| Material | Band gap (eV) |
|---|---|
| CuIn₅Te₈ | 0.94 |
| Sn1.03Te | 0.21 |
| In8S2.82Te12.18 | 1.12 |
| Ge₃₀P₁₆Te₈ | 0.62 |